The valence and conduction bands of CuGa0.25In0.75Se2 are separated by 1.13 eV.

Cu2GeS1.8Se1.2 possesses a band gap of around 1.43 eV.

Ga2SeTe2 possesses a band gap of 1.27 eV.

For BGSe (BaGa4Se7), E_g = 2.64 eV.

With a band gap of 1.95 eV, mercury gallium selenide is a semiconductor.

HfS0.4Se1.6 exhibits a band gap of 1.35 eV.

The band gap in hafnium triselenide amounts to 1.02 eV.

PbVO2(SeO3)F (E_g = 2.69 eV) is a semiconductor.

Zirconium(IV) selenide (ZrSe2) is a semiconductor whose band gap is approximately 1.2 eV.

The valence and conduction bands of Cu1.95Zn1.00Ge0.37Si0.64Se4 are separated by around 1.78 eV.